composition & method & value [K] \\
\hline
Sb (R-3m): Melting temperature of rhombohedral Sb-I at 5.7 GPa, the dip in the melting curve that is the Sb-I / Sb-II / liquid triple point (the temperature itself, not a shift; lower than at ambient pressure) & experiment & 840 \\
Te2Ir (Pa-3): Temperature of the first-order structural transition in pyrite-type IrTe2 with about a quarter of its Ir sites vacant (Ir3Te8): cubic Pa-3 above it, slightly rhombohedral R-3 below it & experiment & 350 \\
Cr2CuS4 (Fd-3m, polycrystal): Ferromagnetic Curie temperature with 50% of the Cu replaced by Zn, Cu0.5Zn0.5Cr2S4 (420 K without Zn in the same work) & experiment & 371 \\
Co4N (Pm-3m, film): Lower bound on the ferromagnetic Curie temperature (the true value lies above this) of antiperovskite CuNCo3, which is Co4N with one Co in four replaced by Cu & experiment & 650 \\
Eu(AlGa)2 (I4/mmm): Temperature of the second magnetic transition (on cooling, helical order of Eu moments appears and coexists with the spin density wave) with Ga on 20% of the Al (4d) sites, EuGa2.4Al1.6 & experiment & 14.8 \\
Co3S4 (Fd-3m): Approximate magnetic transition temperature of Co2.94Fe0.06S4 (Fe on 2% of the Co sites), from 57Fe Mössbauer spectra: below it a six-line magnetic spectrum appears beside a quadrupole doublet. The kind of order is not stated, and the authors ascribe the transition to the parent Co3S4 & experiment & 95 \\
Nd (P63/mmc, polycrystal): Néel temperature (magnetic ordering, taken by the author as antiferromagnetic) of dhcp Nd with 50 at.% of the Nd replaced by La, down from 19 K in pure Nd & experiment & 8.5 \\
CaIrO3 (Cmcm, polycrystal): Temperature of the weak-ferromagnetic transition (order possibly only short-range) with 50% of the Ir replaced by Rh, down from 108 K in undoped CaIrO3 & experiment & 40 \\
KCrS2 (R-3m): Paramagnetic Curie (Curie-Weiss) temperature of KCrS2, not an ordering temperature; the positive sign means that ferromagnetic coupling within the Cr planes dominates & experiment & 112 \\
Cr2CoO4 (Fd-3m, powder): Ferrimagnetic ordering (Curie) temperature of CoCr2O4 with 50% of the Co replaced by Mn, down from 97.9 K undoped & experiment & 74.2 \\
CrCuSe2 (R3m): Curie-Weiss temperature of CuCrSe2 with no S, the Se end of the CuCr(S,Se)2 series (positive means net ferromagnetic exchange); it falls steadily with S content to -122 K in CuCrS2 & experiment & 15 \\
EuO (Fm-3m, film): Ferromagnetic Curie temperature of a thick EuO film with 9% O vacancies, EuO0.91 (stoichiometric EuO: 69 K) & experiment & 136 \\
Fe3Si (Fm-3m, powder): Curie temperature of Fe3Si, below which the Fe spins are ordered ferromagnetically (parallel) & experiment & 849 \\
SrFeO3 (Pm-3m): Antiferromagnetic ordering temperature (anomaly in the magnetization) of cubic Sr0.8La0.2FeO3, with 20% of the Sr replaced by La; undoped SrFeO3 is quoted at 134 K & experiment & 139 \\
NbB2 (P6/mmm, polycrystal): Superconducting transition temperature (resistive onset) of NbB2 with 50% of the Nb replaced by Mo; pure arc-melted NbB2 showed no superconductivity & experiment & 6.51 \\
Cr2CdO4 (Fd-3m): Néel temperature of CdCr2O4: below it the Cr spins order antiferromagnetically in an incommensurate spiral, wave vector (0, 0.09, 1), at a first-order transition that also elongates the cubic cell along c & experiment & 7.8 \\
MgTiO3 (R-3): Temperature up to which ferromagnetic order persists in bulk Ti-rich ilmenite Mg(1-x)Ti(1+x)O3, where excess Ti replaces Mg (Ti-on-Mg antisites; samples with x = 0.10 and 0.12); stoichiometric MgTiO3 has no magnetic order & experiment & 260 \\
Sr2MnGe2S6O (P-421m, powder): Exchange constant J'/kB between Mn spins (S = 5/2, two neighbours along c) in adjacent Mn planes, fitted to the measured susceptibility; pair energy -2J' Si·Sj, so negative is antiferromagnetic & experiment & -0.35 \\
Y2Ni7 (R-3m, 3-layer polytype, polycrystal): Curie temperature (weak itinerant ferromagnetic order, ascribed to the rhombohedral phase) with 40% of the Y replaced by La, Y1.2La0.8Ni7; unchanged within the 2 K uncertainty from 53 K in Y2Ni7 & experiment & 53 \\
Pt (Fm-3m): Curie temperature (ferromagnetic order) of chemically disordered fcc Pt with 25 at.% of the atoms replaced by Co & experiment & 468 \\
Sr2CrOsO6 (R-3, powder): Ferrimagnetic Curie temperature of Sr2CrOsO6 with Cr/Os antisite disorder (X-ray order parameter 80.2%: about 10% of Os sites hold Cr, and as many Cr sites hold Os). It is lower than the 725 K reported for a fully ordered sample; the authors say the drop is likely, not certainly, due to the antisites & experiment & 660 \\
Cr (Im-3m): Néel temperature (antiferromagnetic spin-density-wave order) of Cr with 9.35 at.% Mo, lower than in pure Cr, from the resistivity anomaly & experiment & 197 \\
Fe2B (I4/mcm): Ferromagnetic Curie temperature of undoped Fe2B, the x = 0 end of the (Fe1-xCox)2B series, in which it falls monotonically as Co replaces Fe & experiment & 1015 \\
GaFeCo2 (Fm-3m, polycrystal): Ferromagnetic Curie temperature of L21 Co2Fe0.5Cr0.5Ga, with half of the Fe replaced by Cr (down from 1093 K in Co2FeGa) & experiment & 858 \\
NiS (P63/mmc, polycrystal): Temperature of the first-order transition to antiferromagnetic order (paramagnetic metal above) in hexagonal NiS with 11% of the S replaced by Se, lowered from 260 K in pure NiS; no transition is seen with 15% or 17% Se & experiment & 97 \\
Sc(Al2Fe)4 (I4/mmm, powder): Néel temperature, above which incommensurate antiferromagnetic order vanishes, of Sc1.1Fe3.9Al8, where excess Sc replaces 2.5% of the Fe on the 8f site (Sc-on-Fe antisites); about 220 K in nominally stoichiometric ScFe4Al8 & experiment & 230 \\
MnSnPt (F-43m, polycrystal): Ferromagnetic Curie temperature of undoped MnPtSn, the x = 0 member of the series MnPt1-xIrxSn & experiment & 326 \\
CoPt (P4/mmm): Curie temperature (ferromagnetic to paramagnetic) of bulk chemically ordered L1_0 CoPt; the lowest of three literature values listed in a review & experiment & 710 \\
Fe3N (P6322, nanostructure): Curie temperature (onset of ferromagnetic order) of ε-Fe3N nanoparticles about 15 nm across; the authors ascribe its being below the bulk value to the small particle size & experiment & 500 \\
V2ZnO4 (Fd-3m, polycrystal): Approximate spin-glass freezing temperature (no long-range magnetic order) of the spinel with 95% of the Zn replaced by Li, Li0.95Zn0.05V2O4 & experiment & 2 \\
Fe3Si (Fm-3m): Curie temperature (approximate) of D03 Fe3Si, below which the Fe spins are ordered ferromagnetically (parallel) & experiment & 840 \\
MnAlCo2 (Fm-3m, polycrystal): Ferromagnetic Curie temperature of MnCo2Al with half of the Co replaced by Ni (NiCoMnAl), annealed 72 h at 623 K to incipient L21 order, measured on heating & experiment & 602.9 \\